Laboratory data

## SiO2 (P3121, 873 K): Isotropic Poisson ratio (Hill average) of quartz after heating changes it from the trigonal low form (P3121/P3221) to the hexagonal high form (beta, P6222/P6422), at 600 °C. An absolute value, not a difference; up from a mean 0.084 for low quartz at room temperature
Measured results
value: 0.198 1

## Th (Fm-3m, 300 K): Volume per atom of body-centred tetragonal (I4/mmm) Th at 300 GPa and 300 K, as a fraction V/V0 of that of fcc Th at ambient pressure
Measured results
value: 0.4 1

## Ga2O3 (C2/m, film, 80 nm): Approximate ratio of the thermal conductivity of corundum (R-3c) α-Ga2O3 to that of monoclinic (C2/m) β-Ga2O3, for (-1010) α and (-201) β films both about 80 nm thick on sapphire (above 1 means the R-3c phase conducts better)
Measured results
value: 1.8 1

## ZnTe (F-43m, powder, zinc blende (ZnTe-I)): B0', third-order Birch-Murnaghan fit
Measured results
value: 3.7 1

## Bi2O3 (P21/c, powder): Pressure derivative of the bulk modulus at zero pressure, dB/dP, positive for stiffening, from a third-order Birch-Murnaghan fit up to 20 GPa in argon that gives B0 = 85.4 GPa
Measured results
value: 2.6 1

## HfB2 (P6/mmm, powder): Pressure derivative of the bulk modulus, K0' = dK/dP at zero pressure (positive means stiffening under compression), from a third-order Birch-Murnaghan fit, with K0 = 282 GPa, to the hydrostatic pressure-volume curve up to 50 GPa
Measured results
value: 3.38 1

## CaIrO3 (Cmcm): Pressure derivative of the isothermal bulk modulus at room temperature, K' = dK/dP (positive means stiffening), from a third-order Birch-Murnaghan fit up to 8.6 GPa with K0 = 168.3 GPa
Measured results
value: 5.4 1

## Ir (Fm-3m, powder, fcc, 300 K): B0', earlier experiment
Measured results
value: 5.3 1

## CaTe (Fm-3m): Volume of rock-salt (B1) CaTe at its transition to the CsCl-type structure (35 GPa), as a fraction of its zero-pressure volume, V/V0
Measured results
value: 0.703 1

## Mg2SiO4 (Imma): Pressure derivative of the isothermal bulk modulus, dK/dP (uncertainty 1.5), from a third-order Birch-Murnaghan fit (K0 = 173 GPa) up to 7.30 GPa; positive means stiffening under pressure
Measured results
value: 4.1 1

## Zr (P63/mmc): Ratio of the resistivity of hcp Zr (its maximum, at 1134 K) to that of bcc Zr (its minimum, at 1158 K) across the hcp-to-bcc transformation (above 1 means bcc is lower)
Measured results
value: 1.2 1

## LaC2 (I4/mmm, powder, 295 K): Pressure derivative of the bulk modulus, B' = dB/dP at zero pressure, of tetragonal LaC2, from a Birch fit to the cell volume up to 13 GPa at room temperature (positive means stiffening under pressure; uncertainty 1.5; fitted with B0 = 76.3 GPa)
Measured results
value: 4.6 1